The gap is 0.3 eV for Bi2Te2Se, 0.86 eV for SnS0.1Se0.9, 3.65 eV for Li5AlSe4, 1.2 eV for InCuSeS, 1.41 eV for Cu2.10Zn1.02Ge0.77Si0.20Se4 and 1.58 eV for AgInGeSe4.